Laboratory data

compound	value (experimental) [1e-4 1/K]
NaCl (Fm-3m, 300 K): Volume thermal expansion coefficient of NaCl at 300 K under a hydrostatic pressure of 6 kbar (down from 1.1752e-4 1/K at zero pressure)	1.0299